| Material | Band gap (eV) |
|---|---|
| Zn₂InGaO₅ | 3.23 |
| Ga0.6In1.4Se3 | 2.09 |